Measured properties

composition, source, melting point [K]
Sc (Im-3m), measured, 1814